SrY₂O₄ has a band gap of 6.1 eV. Ti0.77Ge0.23O2 is a wide-gap material with a band gap of 3.03 eV.